CuTh₂ has no band gap: it is a metal. CuAl is a metal, with no band gap. Take the band gap of CsCuS₆ to be about 2.2 eV. Cesium copper tribromide (CsCuBr₃) exhibits a band gap of about 1.8 eV.